Ag8SnSe6
Band gap: 0.82 eV

Ag2HgSnS4
Band gap: 1.38 eV

AgTe
Band gap: 0.73 eV

K2Ag2GeSe4
Band gap: 2.0 eV

Ag2BaSnS4
Band gap: 1.88 eV

AgF
Band gap: 2.8 eV

AgCNO
Band gap: 4.0 eV

Ag2GeO3
Band gap: 1.8 eV

YbAgCu4
Band gap: 0 eV

Ag2CdSiS4
Band gap: 2.56 eV